Consider CaTa2O6, which has a band gap of approximately 4.0 eV. SrSn0.8Al0.2O3 has a band gap of approximately 4.0 eV. For KAl0.33Te1.67O6, the band gap is around 2.05 eV. Sr0.97La0.03TiO3 has a 3.12 eV band gap.